LaBrC
Forbidden gap: 0 eV

C10H4N4S4
Forbidden gap: 2.61 eV

Ti2GeC
Forbidden gap: 0 eV

C14H10
Forbidden gap: 3.9 eV